With a band gap of 3.8 eV, Sr2CdTeO6 is a wide-gap material.

The accepted value for the band gap of CoTeO4 is 2.42 eV.

ZnCd4Te5 is a semiconductor with a band gap of 1.64 eV.

Hg3Te2Br2 is known to have a band gap of 2.7 eV.